UIn3 is a metallic conductor, and has no gap. UIrSi3 is a metal, with no gap. UIr2 is metallic, so its gap is 0 eV. U3Bi4Ni3 exhibits a gap of approximately 0.1 eV. UGe2 is a metallic conductor, and has no gap. UB2C has a gap of 0 eV. It is a metal.